CrTa3S6 is a metal (Eg = 0 eV). CrFeAs has a band gap of 0 eV. It is a metal. CrFeO3 exhibits a band gap of 1.67 eV. For chromium germanium carbide, the band gap is zero. For LaCrGe3, the band gap is zero. The band gap in lanthanum chromium oxide amounts to 3.21 eV.